CsLaGeS4
Band gap: 3.6 eV

lanthanum orthoniobate
Band gap: 4.35 eV

lanthanum monoselenide (LaSe)
Band gap: 0 eV

LaRh3
Band gap: 0 eV

LaCo2P2
Band gap: 0 eV

GeLaPt
Band gap: 0 eV